For V2GeN, the forbidden gap is zero.

V8C7 is a metal, with no forbidden gap.

CsVO3 is a wide-gap material. Its forbidden gap is approximately 3.1 eV.

LiVO3 is a wide-gap material whose forbidden gap is about 3.1 eV.